Table 7. Energy gap of some solids
Material	E_g (eV)
FeGa₅U	0
ZnGa₂GeN₄	3.02
Ga0.8In1.2Se3	2.19
GaHf₂	0